compound	unit cell (measured)
CAsON2S2F5 (P21/c)	14.9 Å³ per atom
Ga4Bi2O9 (Pbam, 293 K)	a = 7.64 Å, b = 8.11 Å, c = 5.79 Å, 12.0 Å³ per atom
PrNiO2 (P4/mmm, powder, infinite-layer tetragonal, 300 K)	a = 3.94 Å, c = 3.28 Å
LiYbW2O8 (P2/c)	11.8 Å³ per atom
Fe2.63Al0.23O4 (Fd-3m)	a = 8.37 Å
Lu2V2O7 (Fd-3m, powder)	a = 9.94 Å
Ba3Fe2TeO9 (P63/mmc, 6-layer polytype, 295 K)	a = 5.77 Å, c = 14.2 Å
TiSe2 (P-3m1, powder)	a = 3.54 Å, c = 6.02 Å
LiCo0.8Al0.2O2 (R-3m)	a = 2.81 Å, c = 14.09 Å
Cr2As (P4/nmm)	a = 3.59 Å, c = 6.34 Å, 13.6 Å³ per atom
Ce2Zn3Ge6 (Cmcm, 293 K)	a = 5.95 Å, b = 24.76 Å, c = 5.95 Å, 19.9 Å³ per atom
AlF3 (P321)	a = 4.93 Å, c = 6.25 Å, 11.0 Å³ per atom
Ca0.3Sr0.7TiGeO5 (P21/c, 298 K)	a = 6.74 Å
CuH4C5N3O (Pnma, 295 K)	a = 5.9 Å, b = 11.59 Å, c = 9.04 Å, 11.0 Å³ per atom
CoH10C6N4Cl4 (P21/c, 293 K)	13.1 Å³ per atom
CuAg7As4ClO14 (Cc)	14.2 Å³ per atom
CoSi2 (Fm-3m)	a = 5.37 Å
Na2NiFeF7 (Imma)	b = 10.3 Å
NbSe1.6S0.4 (P63/mmc)	a = 3.42 Å, c = 12.47 Å
Mg3Hg (R32)	a = 8.35 Å, c = 25.84 Å, 21.7 Å³ per atom
CePtAl3 (I4mm)	c = 10.67 Å
V3S4 (C2/m)	15.6 Å³ per atom
CuC5O2N5H3 (C2/c, 293 K)	11.6 Å³ per atom
Ba2NdSbO6 (Fm-3m)	a = 8.54 Å, 15.6 Å³ per atom